Cd(SbO3)2
Forbidden gap: 3.48 eV

LaSb2
Forbidden gap: 0 eV

OsSbS
Forbidden gap: 1.2 eV

Ba2As1.25Sb0.75S5
Forbidden gap: 1.82 eV

Ba2AlSbS5
Forbidden gap: 2.57 eV

Ce3Sb4Au3
Forbidden gap: 0.07 eV